Zinc metavanadate has a 2.09 eV forbidden gap.

MoVC is a metal, with no forbidden gap.

Sodium tetrathiovanadate is characterized by a forbidden gap of approximately 2.1 eV.

Tetravanadium heptoxide is known to have a forbidden gap of 0.15 eV.

Ytterbium vanadate's forbidden gap is 3.79 eV.

What is the forbidden gap of VAl(TeO4)2? It is around 2.9 eV.